CoC₂(SN)₂
Bandgap: 3.2 eV

Ni(CN)₂
Bandgap: 2.0 eV

Ti₃SiC₂
Bandgap: 0 eV

Fe₃C
Bandgap: 0 eV

Ag₂CO₃
Bandgap: 2.5 eV

ThC₂
Bandgap: 0 eV